For Gd₂InSbO₇, the band gap is 2.9 eV. Bi₁₂O₁₅Cl₆ has a band gap of 2.54 eV. Going from SrCaTa₂(NO₂)₂ to CdSnO₃, the band gap rises from 2.35 eV to 3.0 eV.